V2GeC has a band gap of 0 eV. It is a metal.

It takes 3.68 eV to lift an electron across the band gap of Lu0.5Er0.5VO4.

Consider lutetium orthovanadate, which has a band gap of 3.8 eV.

V3Al is a metal ($E_g$ = 0 eV).

What is the band gap of VRe3? It has none, as it is a metal.

What is the band gap of V3Ge? It has none, as it is a metal.